Band gap
- CaMnO₃: 1.55 eV
- Cd0.5Ca0.5O: 2.83 eV
- CaCe₂S₄: 2.15 eV
- CaTa₂O₆: 4.0 eV